What is the energy gap of PtCo? It has none, as it is a metal.

The energy gap of UPt2Ge2 is 0 eV, as it is metallic.

For UPt2Si2, the energy gap is zero.

The energy gap of SrPt2As2 is 0 eV, as it is metallic.

PtS is a semiconductor whose energy gap is 0.64 eV.

SrPt2Sb2 has an energy gap of 0 eV. It is a metal.

PtTh has no energy gap: it is a metal.

PtTa is a metallic conductor, and has no energy gap.

ThPt2 has no energy gap: it is a metal.

The energy gap of PtSb is 0 eV, as it is metallic.